Laboratory data

Experiment gives TlC6OF5 (P-1, 213 K) a unit cell of 13.41 Å³ per atom.
Experiments find that C4O2S4 (P21/c) has a unit cell of a = 3.932 Å, b = 10.886 Å, c = 8.3 Å.
Experiment gives La2MnGaO6 (Pnma, 295 K) a unit cell of a = 5.511 Å, b = 7.805 Å, c = 5.529 Å.
Experiment gives NaSc(SiO3)2 (C2/c) a unit cell of a = 9.844 Å, b = 9.044 Å, c = 5.354 Å.
Experiments find that C9H7Br2NO3 (P-1, 293 K) has a unit cell of 11.77 Å³ per atom.
Experiments find that Al9Ir2 (P21/c) has a unit cell of a = 6.378 Å.
Experiments find that LaB2ClO4 (P-1) has a unit cell of a = 4.235 Å, b = 6.622 Å, c = 8.193 Å.
Experiments find that Sr3Ni1.75Al0.25O7 (I4/mmm, Ruddlesden-Popper n=2, tetragonal, 300 K) has a unit cell of a = 3.802 Å, c = 20.262 Å.
Experiment gives C5H10N10O2 (P-1, 100 K) a unit cell of a = 7.296 Å, b = 7.97 Å, c = 10.126 Å.
Experiments find that C10H8I3InO2 (P-1, 123 K) has a unit cell of 15.97 Å³ per atom.
Experiments find that CuAu (Fm-3m) has a unit cell of a = 3.87 Å.
Experiment gives SmPo (Fm-3m) a unit cell of a = 6.724 Å, 38.00 Å³ per atom.
Experiments find that NaPH2O4 (P21/c) has a unit cell of 10.51 Å³ per atom.
Experiment gives GaNi (Pm-3m) a unit cell of a = 2.892 Å, 12.09 Å³ per atom.
Experiments find that C (P63/mmc, hexagonal graphite, 300 K) has a unit cell of a = 2.462 Å, c = 6.707 Å.
Experiment gives Nd3CoGaSe7 (P63, powder) a unit cell of a = 10.23 Å.
Experiments find that SmCo9Si2 (I41/amd) has a unit cell of a = 9.752 Å, c = 6.304 Å, 12.49 Å³ per atom.
Experiments find that Ba2YReO6 (P21/c) has a unit cell of 14.68 Å³ per atom.
Experiment gives Rb2Mo6Se6 (P63/m, hexagonal quasi-1D chain structure) a unit cell of a = 9.257 Å, c = 4.487 Å.
Experiments find that C4HCl2O2 (P21/c, 296 K) has a unit cell of 14.60 Å³ per atom.
Experiments find that CsNbS2O9 (Pnma) has a unit cell of a = 17.55 Å, b = 5.17 Å, c = 8.82 Å, 15.39 Å³ per atom.
Experiments find that NiCo2S4 (Fd-3m, powder) has a unit cell of a = 9.384 Å.
Experiments find that AgP2 (P21/c) has a unit cell of a = 6.217 Å, b = 5.059 Å, c = 7.806 Å.
Experiments find that YInO3 (P63cm) has a unit cell of a = 6.26 Å, c = 12.249 Å, 13.86 Å³ per atom.